CuSbS2
Band gap: 1.5 eV

Tl2Ge2S5
Band gap: 2.6 eV

BaSn2S5
Band gap: 2.35 eV

BaHf0.54Zr0.46S3
Band gap: 1.94 eV

Sr2SnS3F2
Band gap: 3.06 eV

VS4
Band gap: 1.0 eV